NaScTe2 is characterized by a band gap of approximately 1.2 eV. The band gap of Re2Sc is 0 eV, as it is metallic. Os2Sc has a band gap of 0 eV. It is a metal. The valence and conduction bands of SbTaO4 are separated by 3.7 eV. The valence and conduction bands of PbSb2S4 are separated by 1.13 eV. Ba2FeSbS5's band gap is approximately 0.95 eV. What is the band gap of Tl7Sb2? It has none, as it is a metal. EuRu4Sb12 has a band gap of 0 eV. It is a metal. E_g(U3Ni3Sb4) = 0.27 eV. Chromium antimony trisulfide has a 0.9 eV band gap.